Reported measurements

TlBiS2 (R-3m, by angle-resolved photoemission) by measurement -> band topology trivial